Some typical values of the band gap are 0 eV for ScPdGe, 2.3 eV for CdSc2S4, 0 eV for RhSc, 3.49 eV for scandium orthovanadate, 2.41 eV for Ba3ScInO5Cu2S2, 0 eV for ScMo6S8, 2.13 eV for scandium sesquiselenide, 1.35 eV for ZnSc2Se4, 5.4 eV for KSc(SeO3)2 and 4.05 eV for magnesium selenide (MgSe).